{"formula": "Pd (Fm-3m, by positron annihilation)", "source": "measured", "vacancy formation energy [eV]": 1.85}